Experimental results

| composition | value [cal/g-atom metal], experimental |
|---|---|
| TiB (Pnma, polycrystal, 1673 K): Regular-solution interaction parameter W for Hf replacing Ti in (Ti1-xHfx)B at 1400 °C, whole composition range, with mixing enthalpy W·x(1-x); positive means endothermic mixing of TiB and HfB. A rough best fit (trial values 0 to 3000 cal) to measured metal-monoboride tie-lines, resting on an assumed interaction parameter for the Ti-Hf metal | 2000 |